Experimental results

| compound | pressure derivative of the bulk modulus, measured |
|---|---|
| FeGe (P6/mmm, at 80 K, by high-pressure x-ray diffraction, on a single crystal) | 4.7 |
| TiBrO (Pmmn, at room temperature, by x-ray diffraction under pressure, on a powder) | 6.9 |
| ThGeO4 (I41/a, at room temperature, by x-ray diffraction under pressure, on a powder) | 4.7 |
| Ca2SnO4 (Pbam, at room temperature, by x-ray diffraction under pressure, on a powder) | 4.7 |